| Crystal | Bandgap (eV) |
|---|---|
| BaBrI | 5.58 |
| Cs2TiI2Br4 | 1.38 |
| CuI | 3.0 |
| CsI | 6.2 |